{"formula": "Si2Mo4P6O25 (P-3)", "source": "experimental", "unit cell": "a = 14.71 Å, c = 7.4 Å, 12.5 Å³ per atom"}
{"formula": "CsHgAsS3 (P21/c, 296 K)", "source": "experimental", "unit cell": "29.1 Å³ per atom"}
{"formula": "GdZrSb (I4/mmm, powder)", "source": "experimental", "unit cell": "a = 4.26 Å"}
{"formula": "RhAs (Pnma)", "source": "experimental", "unit cell": "a = 5.65 Å, b = 3.6 Å, c = 6.06 Å"}